Experimental results

[experimental] CdSe (F-43m, 295 K): Thermal conductivity of bulk wurtzite CdSe at room temperature, lower than the 10.6 to 18.8 W/(m K) measured at 300 K on zinc blende CdSe nanowires and a nanoribbon; bulk zinc blende CdSe was not measured: value = 9 W/(m K)